Bandgap
- Ag8GeTe6: 0.43 eV
- dicopper telluride (Cu2Te): 1.04 eV
- tantalum ditelluride: 0 eV
- tritellurium dichloride: 1.52 eV